Some typical values of the band gap are 2.12 eV for CsZnHoTe3, 2.1 eV for CsSnBr2.01Cl0.99, 3.5 eV for CsZr0.5W1.5O6 and 2.08 eV for Cs2Ga2Se5.